Laboratory data

Experiment gives CuGa0.95In0.05Se2 (I-42d, at 827 nm, along c) a refractive index of 2.968.
Experiments find that CaSiO3 (C2/c, at 589 nm, middle principal value) has a refractive index of 1.611.
Experiment gives AgCN (R3m, at 589 nm, in the basal plane) a refractive index of 1.685.
Experiments find that Mn0.978Fe0.016Mg0.006CO3 (R-3c, at 656 nm, along c) has a refractive index of 1.5936.